| Crystal | Energy gap (eV) |
|---|---|
| Cs₂Au₂Br₆ | 1.6 |
| cesium hexachlorostannate(IV) (Cs₂SnCl₆) | 3.9 |
| Cs₂AgTlBr₆ | 0.95 |
| cesium antimony chloride (Cs₃Sb₂Cl₉) | 3.0 |
| CsPbCO₃F | 4.15 |
| cesium bismuth bromide | 2.54 |